The valence and conduction bands of Ag2BaSnS4 are separated by around 1.88 eV.

AgSbO3 (ilmenite) is a semiconductor whose band gap is approximately 2.4 eV.

How wide is the band gap in AgBi(PS3)2? It's around 1.7 eV.

AgCNO has a wider band gap (4.0 eV) than CsAgTeS3 (2.4 eV).

What is the band gap of Rb2Ag2GeSe4? It is around 1.83 eV.

AgY has no band gap: it is a metal.

Another example is AgBr, with a band gap of 2.6 eV.

Ag is metallic, so its band gap is 0 eV.

Ag2BaSnSe4 is a semiconductor with a band gap of approximately 1.42 eV.